The band gap of In0.93Ga0.07As is 0.48 eV. The accepted value for the band gap of Ir6In32S21 is 1.48 eV.